Consider YAl3(BO3)4, which has a band gap of about 7.5 eV.

It takes around 2.5 eV to lift an electron across the band gap of Eu2SiO4.

With a band gap of about 2.85 eV, Bi2O3 (α) is a semiconductor.

GdCrO3 has a wider band gap (3.21 eV) than PbCrO4 (2.3 eV).

Na2HC3N3O3 is characterized by a band gap of 5.06 eV.